Hf₃N₄
Band gap: 1.8 eV

FeC₂(SN)₂
Band gap: 3.2 eV